The accepted value for the band gap of lithium manganese oxide is about 1.2 eV. KLaTiO4 has a 4.09 eV band gap.